Y2CoGa8 (P4/mmm, tetragonal, calorimetric) was studied experimentally, and its Debye temperature equals 349 K.

Zr (P63/mmc, polycrystal, elastic) was studied experimentally, and its Debye temperature equals 276 K.

SrSi2 (P4332, polycrystal, elastic) was studied experimentally, and its Debye temperature equals 380 K.

As measured, HfNbTa (Im-3m, calorimetric) is found to have a Debye temperature of 189 K.

As measured, Ti3Ir (Pm-3n, calorimetric) is found to have a Debye temperature of 238 K.

As measured, Pr(Sb3Ru)4 (Im-3, calorimetric) is found to have a Debye temperature of 232 K.

As measured, ZrRuP (Pnma, calorimetric) is found to have a Debye temperature of 454 K.

As measured, Au2Pb (Pbcn, low-temperature primitive orthorhombic, calorimetric) is found to have a Debye temperature of 133 K.

K (Im-3m) was studied experimentally, and its Debye temperature equals 91 K.

Mo5P1.07B1.93 (I4/mcm, calorimetric) was studied experimentally, and its Debye temperature equals 501 K.

As measured, YbAl3 (Pm-3m, polycrystal, elastic) is found to have a Debye temperature of 453 K.

As measured, Re0.55Mo0.45 (P42/mnm, calorimetric) is found to have a Debye temperature of 397 K.

As measured, ZrPd2Al (Fm-3m, polycrystal, calorimetric) is found to have a Debye temperature of 189 K.

PdTe2 (P-3m1, layered transition metal dichalcogenide, calorimetric) was studied experimentally, and its Debye temperature equals 212 K.

LuRu2 (P63/mmc, calorimetric) was studied experimentally, and its Debye temperature equals 250 K.

LaPtSi3 (I4mm, powder, tetragonal BaNiSn3-type, calorimetric) was studied experimentally, and its Debye temperature equals 344 K.